## LaNbO4 (I41/a, polycrystal, 90% dense): Temperature of the monoclinic (fergusonite) to tetragonal (scheelite) structural transition with 10% of Nb replaced by As; tetragonal above it (495 degC undoped)
Measured results
value: 340 degC

## LaNbO4 (C2/c, polycrystal): Temperature of the ferroelastic transition from monoclinic fergusonite (below) to tetragonal scheelite (above) in LaNbO4 with 10% of Nb replaced by Sb; about 500 °C without Sb
Measured results
value: 351 degC

## Be (Im-3m): Temperature of the structural transformation between hcp beryllium (stable below) and bcc beryllium (stable above, up to melting) at ambient pressure (±1 °C)
Measured results
value: 1269 degC

## TiPd (Pmma, polycrystal): Austenite finish temperature (orthorhombic B19 to cubic B2, on heating) of undoped Ti50Pd50, the reference for Zr replacing Ti
Measured results
value: 550 degC

## CuNi2Sn (Fm-3m, polycrystal): Temperature at which the orthorhombic 2H phase (beta-Cu3Ti type, Pmmn) reverts to the cubic D03 phase (Fm-3m) on heating, in Ni-14Cu-25Sn (at.%), which is much richer in Ni than Ni2CuSn (25 at.% Cu). The alloy is all cubic above it, and the two phases coexist below it
Measured results
value: 711 degC

## CsCl (Fm-3m): Temperature of the transition between the CsCl-type (Pm-3m) and rock-salt (Fm-3m) phases in CsCl with 14 mol% RbCl, lowered from 470 °C in pure CsCl; the highest of four disagreeing reports (260-425 °C) on a transition with large hysteresis
Measured results
value: 425 degC

## BaTiO3 (R3m, polycrystal): Ferroelectric Curie temperature (tetragonal to cubic, not the rhombohedral transition) with 2% of Ti replaced by Ru, by high-temperature X-ray diffraction; lowered from the 120 degC quoted for undoped BaTiO3
Measured results
value: 90 degC

## GaFe3 (Fm-3m, polycrystal): Ferromagnetic Curie temperature (approximate) of the D03 phase of Fe3Ga with about half of the Ga replaced by Ge (12.5 at.% Ge); the temperature itself, not a shift
Measured results
value: 500 degC

## TiPd (Pmma): Martensite start temperature (cubic B2 to orthorhombic B19, on cooling) with 5 at.% Hf in place of Ti (Ti45Pd50Hf5), down from 527 degC in undoped TiPd
Measured results
value: 460 degC

## VO2 (P42/mnm, film): Metal-insulator transition temperature (rutile to V-V paired monoclinic order) of a VO2 film doped with 1 mol% Ta; it falls as Ta is added, to 47 degC at 3 mol%
Measured results
value: 57 degC